| Compound | E_g (eV) |
|---|---|
| Tl₂SnSe₃ | 1.3 |
| CsTl0.84Cl3 | 2.5 |